PrNi₅ is a metal, with no band gap.

Another example is PrLuSe₃, with a band gap of about 1.56 eV.

For PrCrO₃, $E_g$ = 3.2 eV.

The band gap of PrScO₃ is 4.74 eV.